Cu₂PHO₅
Band-gap energy: 3.2 eV

Rb₂Gd₄Cu₄S₉
Band-gap energy: 1.94 eV

PrCu₂Si₂
Band-gap energy: 0 eV

Ba₂ThCu₂S₅
Band-gap energy: 1.86 eV

Cu₂CdGeSe₄
Band-gap energy: 1.2 eV

Sr₂ZnCu₂(SeO)₂
Band-gap energy: 2.16 eV

RbCuTeS₃
Band-gap energy: 1.95 eV

Cu₂CdSnS₄
Band-gap energy: 1.38 eV

CuLaPbS₃
Band-gap energy: 1.5 eV

CuY
Band-gap energy: 0 eV